Laboratory data

As measured, Pb0.995Nb0.005Se (Fm-3m, 5.4e+18 carriers per cm³, Hall, 295 K) is found to have an electron mobility of 968 cm²/(V s).